Experiment gives Na5CoSO2 (P4/mmm) a unit cell of a = 4.6 Å, c = 8.06 Å, 18.9 Å³ per atom.
Experiment gives Bi2Te1.6S1.4 (R-3m, tetradymite, rhombohedral, hexagonal setting, 293 K) a unit cell of a = 4.2 Å, c = 29.44 Å.
Experiment gives Ba8Cu4.8Ga1Ge40.2 (Pm-3n, type-I clathrate) a unit cell of a = 10.7 Å.
Experiments find that CdI2 (P63mc, 4-layer polytype) has a unit cell of c = 13.67 Å.